The band gap is 1.92 eV for AgInO2, 4.2 eV for CsLiMoO4, 1.31 eV for ZnFe4CoO8, 3.88 eV for RbLaTa2O7, 3.5 eV for Gd2Ti2O7 and 4.03 eV for Li2W2O7.